Some typical values of the band gap are 0 eV for Rh4Sc5Si10, 3.0 eV for Mg(ScS2)2, 3.1 eV for Cs2NaScI6, 5.4 eV for KSc(SeO3)2, 4.52 eV for scandium(III) iodate and 3.91 eV for ScCuCa0.01O2.